SmFeO3 is a semiconductor. Its band gap is 2.06 eV.

SmInO3 (Eg = 4.12 eV) is a wide-gap material.

The band gap of Ba2In2O5 is around 2.94 eV.

With a band gap of 5.05 eV, Ca2SnO4 is an insulator.

CsZr0.5W1.5O6 is a wide-gap material whose band gap is 3.5 eV.

The accepted value for the band gap of ZnBi12O20 is approximately 2.69 eV.